- Hg3OCl4 (P213, powder, cubic, 300 K): unit cell (measured) a = 9.234 Å
- HoNiAl4Ge2 (R-3m, polycrystal): unit cell (measured) a = 4.075 Å, c = 30.744 Å
- NdP5O14 (P21/c, 270 K): unit cell (measured) 12.83 Å³ per atom
- C6H8Cl2N2Pd (P2/c, 296 K): unit cell (measured) a = 7.073 Å, b = 10.408 Å, c = 6.702 Å
- CuFe2O4 (Fd-3m, nanostructure): unit cell (measured) a = 8.34 Å
- Zr0.9985Ti0.0015O2 (P21/c): unit cell (measured) a = 5.149 Å, b = 5.201 Å, c = 5.32 Å
- Cs3NiO2 (P42/mnm, powder, 298 K): unit cell (measured) a = 6.434 Å, c = 8.084 Å
- Rb2ZnCl4 (Pnma): unit cell (measured) a = 9.264 Å, b = 7.286 Å, c = 12.719 Å, 30.66 Å³ per atom
- C5H6N2O5 (P-1, 298 K): unit cell (measured) a = 5.899 Å, b = 6.929 Å, c = 9.592 Å
- ThB2Ru3 (P6/mmm): unit cell (measured) a = 5.528 Å, c = 3.07 Å, 13.54 Å³ per atom
- C12H9NOS2 (P21/c, 100 K): unit cell (measured) 11.04 Å³ per atom
- MnH6SO6 (Pnma): unit cell (measured) a = 9.763 Å, b = 5.635 Å, c = 9.558 Å, 9.39 Å³ per atom